Laboratory data

According to lab measurements, Zn2AsHO5 (P-1) has a unit cell of a = 5.657 Å.